The bandgap of LaZn11 is 0 eV, as it is metallic. The bandgap of ZnCr2Se4 (1.28 eV) is narrower than that of CsZnErTe3 (2.12 eV). It takes around 2.26 eV to lift an electron across the bandgap of zinc telluride.